Values from experiment

formula & method & unit cell \\
\hline
C5H6O4NS2Cl (P21/c, 173 K) & experiment & 12.52 Å³ per atom \\
Tl2NaRhF6 (Fm-3m) & experiment & a = 8.526 Å \\
MnHO2 (P21/c) & experiment & a = 5.3 Å, b = 5.278 Å, c = 5.307 Å \\
Dy6FeSb2 (P-62m) & experiment & a = 8.138 Å, c = 4.151 Å, 26.45 Å³ per atom \\
Sr3Ir2O7 (Ccce, bilayer Ruddlesden-Popper n=2, orthorhombic Bbca, 300 K) & experiment & c = 20.917 Å \\
C6H13O2N (P1, 140 K) & experiment & 7.99 Å³ per atom \\
Na3P (P63/mmc, 165 K) & experiment & a = 4.951 Å, c = 8.787 Å, 23.32 Å³ per atom \\
C5H3S (P-1, 298 K) & experiment & 11.80 Å³ per atom \\
YGa2.997Cr0.003B4O12 (R32, 300 K) & experiment & c = 7.455 Å \\
ScTeO3F (Pnna) & experiment & c = 5.5 Å \\
CaC6 (R-3m) & experiment & a = 4.33 Å, c = 13.57 Å \\
C10H7NOS2 (P21/c, 298 K) & experiment & 11.62 Å³ per atom \\
C8H4O6U (P-1, 293 K) & experiment & 11.97 Å³ per atom \\
Pb3O4 (P42/mbc, 293 K) & experiment & a = 8.811 Å, c = 6.563 Å, 18.20 Å³ per atom \\
Cs2UNb6Cl15O3 (P-31c) & experiment & a = 9.208 Å, c = 17.095 Å, 23.25 Å³ per atom \\
Yb2PbAu2 (P42/mnm, 293 K) & experiment & a = 8.037 Å, c = 7.465 Å, 24.11 Å³ per atom \\
ZnIn2S4 (P-3m1) & experiment & a = 3.85 Å, c = 24.68 Å, 22.63 Å³ per atom \\
CuAsS (Pna21) & experiment & a = 11.35 Å, b = 5.456 Å, c = 3.749 Å, 19.35 Å³ per atom \\
Er2MoO6 (C2/c) & experiment & 12.58 Å³ per atom \\
Ta2Mo2O11 (R-3m, powder, 296 K) & experiment & a = 5.625 Å, c = 25.151 Å \\
C9H8N2S5 (P-1, 120 K) & experiment & 13.12 Å³ per atom \\
K2GaAs2 (P21/c) & experiment & 31.43 Å³ per atom \\
Hf3Ge (P42/n, polycrystal) & experiment & c = 5.426 Å \\
Th2FeB10 (Pbam) & experiment & a = 5.627 Å, b = 11.261 Å, c = 4.183 Å \\
VNi2 (Immm) & experiment & a = 2.559 Å, b = 3.549 Å, c = 7.641 Å, 11.57 Å³ per atom \\
VP2O7 (C2/c) & experiment & 12.21 Å³ per atom \\
C22H12MnO8 (P-1, 298 K) & experiment & 10.54 Å³ per atom \\
Hg2Os2O7 (Fd-3m, powder, cubic pyrochlore, 300 K) & experiment & a = 10.249 Å \\
TiO (C2/m) & experiment & b = 4.14 Å \\
YCuO2 (P63/mmc, powder) & experiment & a = 3.522 Å, c = 11.42 Å \\
Er2Sn2O7 (Fd-3m, powder) & experiment & a = 10.35 Å \\
BaMn2O3 (Immm, powder, orthorhombic high-temperature phase, Immm setting, 300 K) & experiment & a = 4.383 Å, b = 10.975 Å, c = 3.555 Å \\